Cs3Sb1.48Bi0.52Cl9 has a wider energy gap (2.83 eV) than GaAs0.5Sb0.5 (0.81 eV). Tl₃SbS₃ (E_g = 1.8 eV) is a semiconductor. Sb₅O₇I is a wide-gap material whose energy gap is about 3.3 eV. GaSb (E_g = 0.7 eV) is a semiconductor. Cs3Sb1.86Bi0.14Cl9 is a semiconductor whose energy gap is about 2.88 eV.